Laboratory data

| compound | NQR frequency [MHz], experimental |
|---|---|
| CeCoIn5 (P4/mmm, for ¹¹⁵In, at the site with the higher frequency, by nuclear quadrupole resonance, on a single crystal, for In) | 61.21 |